Experimental results

Experiment gives Ge0.946Sn0.054 (Fd-3m, diamond-type random alloy, photoluminescence, 20 K) a smallest direct gap of 0.7 eV.